BaGe3 is a metal (Eg = 0 eV). BaRh2P2 has a band gap of 0 eV. It is a metal. How wide is the band gap in Ba0.5Sr0.5Nb2O6? It's approximately 3.4 eV. It takes 2.62 eV to lift an electron across the band gap of BaIn2Se4.